With a band gap of 2.0 eV, Ag2MnSnS4 is a semiconductor. What is the band gap of AgInS2 (chalcopyrite)? It is 1.9 eV. AGGS (AgGaGeS4) possesses a band gap of 2.8 eV. For Ag2SrGeS4, $E_g$ = 1.73 eV. Silver subfluoride is a metal, with no band gap. For Ag1.5Cu1.5PS4, the band gap is about 2.37 eV. How wide is the band gap in CsAgTeS3? It's approximately 2.4 eV. Consider silver gallium sulfide (AgGaS2), which has a band gap of around 2.7 eV. What is the band gap of AgAs2La? It has none, as it is a metal. AgAlGeSe4's band gap is 2.02 eV.